CsHgNCl2O3's bandgap is approximately 3.1 eV. TaN is a metal ($E_g$ = 0 eV).